La(OH)SO4 possesses a bandgap of 5.18 eV.

Li2B4O7 is an insulator. Its bandgap is about 10.1 eV.

The accepted value for the bandgap of (Al0.17Ga0.83)2O3 is 4.98 eV.

Take the bandgap of Bi12O15Cl6 to be around 2.54 eV.